BiAgOS
Band gap: 1.5 eV

Sr3GeOS4
Band gap: 4.1 eV

Ho2S3
Band gap: 2.58 eV

MgAl2S4
Band gap: 4.14 eV

Cu0.665Ga0.635Ge0.36S2
Band gap: 2.28 eV

C2H8CdI2N4S2
Band gap: 3.83 eV